Table 2. Bandgap of some solids
Material	Eg (eV)
NaCu2O2	2.25
Sn0.97Ni0.03O2	3.76
BaLa2Ti3O10	3.33
scandium(III) phosphate (ScPO4)	7.2